The band gap of La₃Pd₄Ge₄ is 0 eV, as it is metallic. The band gap of Ge₅Ir₃Y₂ is 0 eV, as it is metallic. Another example is Na₂GeSe₃, with a band gap of 2.6 eV. How wide is the band gap in Na₈Eu₂(Ge₂S₆)₂? It's 2.15 eV. GeS0.46Se0.54 is characterized by a band gap of about 1.36 eV. Cu₂CdGeSe₄'s band gap is about 1.2 eV.